tungsten monoboride
Band gap: 0 eV

V3B2
Band gap: 0 eV

B2LaRh3
Band gap: 0 eV

Ba2B5O9Cl
Band gap: 6.56 eV